Bandgap
- NaSbTe2: 0.47 eV
- LiGa0.55In0.45Te2: 1.84 eV
- PbBi2Te4: 0.2 eV
- Cd0.908Zn0.092Te: 1.56 eV
- CsTe2O6: 1.36 eV
- Mn(BiTe2)2: 0.17 eV
- Sc6FeTe2: 0 eV
- TmTe: 0.3 eV
- Pu2TeO2: 0.65 eV
- Bi1.5Sb0.5Te1.7Se1.3: 0.24 eV